Ti (P63/mmc): Change in the lattice constant c of hcp titanium (quenched alpha' martensite) per atomic percent of Cr in solid solution; negative means that c shrinks as Cr is added | experimental | value -1.33 1e-3 nm per at% Cr